| Compound | E_g (eV) |
|---|---|
| Cu2CdGeS1.6Se2.4 | 1.61 |
| Li2Mg2Ge2S6 | 3.18 |